[lab-measured] ZnO (P63mc, film): Position of the (002) X-ray peak of a sputtered ZnO film with 8.1 at% Ta, as Ta/(Ta+Zn), down from 34.26 degrees in the undoped film: the c axis lengthens as Ta is added. No second phase is seen, but the authors think much of the Ta at this level is interstitial or at grain boundaries: value = 33.34 degrees 2θ (Cu Kα)